Some typical values of the forbidden gap are 2.8 eV for CaMg1.42Zn0.58N2, 2.8 eV for ZnCd₃O₄, 1.41 eV for Cu1.85Zn0.66Cd0.44SnS4.1 and 2.31 eV for Cs₂ZnGe₃Se₈.